[experimental] Al2O3 (R-3c, (11-20) face, 1873 K): Surface energy of the prismatic A {11-20} face of sapphire divided by that of the basal (0001) face, from cavity shapes equilibrated at 1600 °C in a bulk crystal (thick limit, not a thickness series). A ratio above 1 means {11-20} costs more energy, here by 12%: value = 1.12 ratio (dimensionless)